Bi5O7I is a semiconductor whose forbidden gap is approximately 2.59 eV.

With a forbidden gap of 1.78 eV, Bi4BrI3O4 is a semiconductor.

The valence and conduction bands of ErCrO3 are separated by approximately 3.28 eV.

Going from LiInO2 to Dy2O3, the forbidden gap rises from 4.0 eV to 5.0 eV.

Li0.031Ni0.969O possesses a forbidden gap of 3.84 eV.